Experimental results

[experimental] Mn2GeO4 (Pnma, polycrystal, 98.5% dense): longitudinal speed of sound = 6.1 km/s
[experimental] GaN (P63mc, from the single-crystal elastic constants): longitudinal speed of sound = 7.8 km/s
[experimental] Y3Al5O12 (Ia-3d): longitudinal speed of sound = 8.6 km/s
[experimental] VSi2 (P6222): longitudinal speed of sound = 8.757 km/s